The energy gap is 3.9 eV for C14H10, 5.06 eV for Na2HC3N3O3, 5.0 eV for C10H8 and 6.8 eV for NH4H2PO4.